YbPd2Sn
Band gap: 0 eV

LaPdSi3
Band gap: 0 eV